| Compound | Band gap (eV) |
|---|---|
| Ni₃Ga | 0 |
| Cu₂NiSnSe₄ | 1.1 |